AlLa has a forbidden gap of 0 eV. It is a metal.

LaRh₃ is a metal, with no forbidden gap.

La₂PbSe₄ is a semiconductor. Its forbidden gap is approximately 1.26 eV.

Ge₅La has no forbidden gap: it is a metal.

Ir₃La is a metallic conductor, and has no forbidden gap.

ZnLa₂Se₄ is a semiconductor with a forbidden gap of about 1.86 eV.